Band gap
- RuO2: 0 eV
- Sr2CuO3: 1.5 eV
- Sr2Ta2O7: 4.6 eV
- Mn2O3: 0.45 eV
- EuCu3Fe4O12: 0.12 eV
- Mg0.27Zn0.73O: 3.92 eV
- MgMoO4: 4.97 eV
- Ge(SeO3)2: 5.27 eV
- La4Ge3S6O6: 3.67 eV
- LaMg0.6667Ta0.3333O3: 4.6 eV